PdTe is a metallic conductor, and has no band gap.

CuPd is metallic, so its band gap is 0 eV.

ScPdSi is a metallic conductor, and has no band gap.

It takes 0.65 eV to lift an electron across the band gap of PdSSe.

CePd₂In is a metal ($E_g$ = 0 eV).

PdRhO₂ has a band gap of 0 eV. It is a metal.